## PdS (P42/m, 298.15 K)
Experimental results
standard entropy: 51.98 J/(mol K)